Reported measurements

compound, source, value [at.% Ce]
"Mo (Im-3m): Upper limit on the solid solubility of Ce in bcc Mo: less than 0.07 at.% Ce (under 0.1 wt.%) dissolves, so Ce is nearly insoluble in Mo. This is a bound, not a measured value of the limit, and no temperature is stated", measured, 0.07